Another example is ZnSe0.91Te0.09, with a bandgap of about 2.42 eV.

Consider ZnGeP₂, which has a bandgap of 2.2 eV.

Another example is ZnDy₂S₄, with a bandgap of approximately 3.1 eV.

ZnFe₄CoO₈ is known to have a bandgap of 1.31 eV.

Cu1.95Zn1.1Sn0.96Se4 and MnZn(GeN₂)₂ have bandgaps of 1.01 and 2.6 eV, respectively.